Some typical values of the band-gap energy are 3.6 eV for BiOF and 3.0 eV for Pb₂Ti₄O₉F₂.